Reported measurements

## FePSe3 (R3)
Experimental results
unit cell: a = 6.265 Å, c = 19.8 Å, 22.43 Å³ per atom

## H2C3Br (P212121, 295 K)
Experimental results
unit cell: a = 4.106 Å, b = 12.899 Å, c = 26.001 Å, 14.34 Å³ per atom

## Ti1.5Nb0.5SC (P63/mmc, 300 K)
Experimental results
unit cell: a = 3.234 Å, c = 11.249 Å

## C7H2Br5 (P-1, 273 K)
Experimental results
unit cell: 17.65 Å³ per atom